Table 2. Bandgap of some solids
Material	E_g (eV)
Yb2Ni12P7	0
Pb3.0SBr2.6I1.5	2.33